The bandgap of SnBi2S4 (0.54 eV) is narrower than that of Li2Mg2Ge2S6 (3.18 eV).

C18H14N2O2S2 is characterized by a bandgap of 2.46 eV.

PbGeS3's bandgap is 2.57 eV.

Take the bandgap of RuS1.92 to be 1.29 eV.

The bandgap in SrHgSnS4 amounts to around 2.72 eV.

Ag2BaSnS4's bandgap is 1.88 eV.

How wide is the bandgap in Hg4BiS2Cl5? It's about 2.52 eV.

How wide is the bandgap in Pb19As26S58? It's 1.59 eV.

$E_g$(Er3GaS6) = 3.08 eV.